It takes about 1.34 eV to lift an electron across the bandgap of Cu0.8Ag0.2In5S8. CuGa0.95In0.05S2 is a semiconductor. Its bandgap is approximately 2.41 eV. UPdIn is a metal ($E_g$ = 0 eV). U2RhIn8 is a metal, with no bandgap. $E_g$(Ga0.4In1.6Se3) = 2.04 eV. Zn3GaInS6's bandgap is 3.26 eV.